Reported measurements

| compound | value [1e-6 1/K], measured |
|---|---|
| LaNbO4 (I41/a, polycrystal, 99% dense): Mean linear thermal expansion coefficient of the tetragonal phase with 5% of Nb replaced by As, above its transition at 433 degC (measured up to 1000 degC) | 8.7 |